Calcium diantimonide (CaSb2) is a metal, with no bandgap. Ba2AlSbS5 exhibits a bandgap of about 2.57 eV. Bi3SbO7 exhibits a bandgap of 2.71 eV. Tl7Sb2 has no bandgap: it is a metal. The conduction band of NaSb3F10 lies around 5.0 eV above its valence band. With a bandgap of around 0.16 eV, FeNiSb6 is a narrow-gap material. The bandgap in Pb5Sb4S11 amounts to approximately 1.32 eV. Consider Ba2InSbSe5, which has a bandgap of around 1.92 eV. What is the bandgap of V3Sb? It has none, as it is a metal. It takes 3.3 eV to lift an electron across the bandgap of Sb5O7I.